Some typical values of the forbidden gap are 0.8 eV for germanium monoarsenide and 0 eV for IrGe.